Some typical values of the energy gap are 2.72 eV for Cs2HgSn3S8, 2.6 eV for CsAu(IO3)4, 2.55 eV for CsAgPSe3 and 0 eV for Cs2Cr3As3.